Laboratory data

TiPt (Pm-3m): Martensite start temperature of equiatomic TiPt: on cooling, the cubic CsCl-type (B2) phase starts to transform to orthorhombic B19 (Pmma), which is the stable phase at lower temperature by measurement -> value 1300 K
CeCu2Ge2 (I4/mmm, film, 51 nm, (001) face): Néel temperature (antiferromagnetic order) of a nominally 51 nm thick, c-axis (001)-oriented epitaxial CeCu2Ge2 film on MgO; slightly lower than the 4.15 K quoted for bulk single crystals by measurement -> value 3.87 K
RbCdF3 (Pm-3m): Structural (octahedral-tilt) transition temperature of RbCdF3 with 50% of the Rb replaced by K: the highest of five successive transitions by measurement -> value 268 K
Bi2Te3 (R-3m): Ferromagnetic Curie temperature of Bi1.91Mn0.09Te3 (Mn on 4.5% of Bi sites) by measurement -> value 12 K
CsVBr3 (P63/mmc): Néel temperature from neutron scattering, below which the V spins order antiferromagnetically: antiparallel from one V plane to the next along the c-axis chains, with a 120° triangular arrangement between chains by measurement -> value 20.4 K
Gd2Ti2O7 (Fd-3m): Curie-Weiss temperature (negative means antiferromagnetic) after heavy dilution, with 98% of the Gd replaced by Y, (Gd0.02Y0.98)2Ti2O7; an approximate value, much smaller in size than the -9.6 K measured for undiluted Gd2Ti2O7 in the same work by measurement -> value -0.9 K
Fe2B (I4/mcm): Ferromagnetic Curie temperature of (Fe1-xCox)2B with all Fe replaced by Co (x = 1, Co2B), reached by a monotonic fall from Fe2B by measurement -> value 426 K
V2ZnO4 (Fd-3m): Spin-glass freezing temperature (no long-range magnetic order) of the spinel with 80% of the Zn replaced by Li, Li0.8Zn0.2V2O4, from zero-field-cooled magnetization by measurement -> value 5 K